With a bandgap of 3.1 eV, neodymium orthochromite is a wide-gap material. Neodymium ditelluride (NdTe2) is a narrow-gap material whose bandgap is around 0.48 eV.